Ba8Al2IrO14 exhibits an energy gap of 0.7 eV.

The valence and conduction bands of HgO are separated by 2.2 eV.